Band-gap energy
- Ba3In2O5Cu2S0.5Se1.5: 1.44 eV
- InPS₄: 3.44 eV